RbWTaO₆ and rubidium germanium trichloride have gaps of 3.8 and 3.9 eV, respectively. The valence and conduction bands of Rb₂PdC₂ are separated by approximately 2.77 eV. For RbTaGeS₅, the gap is approximately 1.92 eV.